Band-gap energy
- Cs3Bi0.96Sb1.04Br9: 2.47 eV
- Cs3Sb1.48Bi0.52Cl9: 2.83 eV
- ErPdSb: 0.28 eV
- Rb3Sb2Br9: 2.48 eV
- Ca5Ga2Sb6: 0.43 eV
- Mn(SbO2)2: 2.65 eV